La2CrO6
Band gap: 2.39 eV

Gd2SeO2
Band gap: 3.6 eV